Forbidden gap
- Hg₃Se₂Br₂: 2.22 eV
- Cs3Bi1.6Sb0.4Br9: 2.52 eV
- potassium bromide: 7.4 eV
- CsPbBrCl₂: 2.88 eV
- CsPbBr2.4Cl0.6: 2.41 eV
- AgBr0.75I0.25: 2.45 eV